Table 4. Energy gap of some solids
Material	Eg (eV)
Dy₃GaS₆	2.8
Dy(FeGe)₂	0
DyMo₆S₈	0
MgDy₂S₄	2.38